| Material | E_g (eV) |
|---|---|
| TbO₂ | 2.0 |
| Tb | 0 |